compound & method & value [mol% GeO2] \\
\hline
SiO2 (C2/c): Greatest equilibrium solubility of GeO2 in coesite (Ge replacing Si), approximate, reached at 3.4 GPa and 1200 degC; the solubility falls at higher pressure & experiment & 8 \\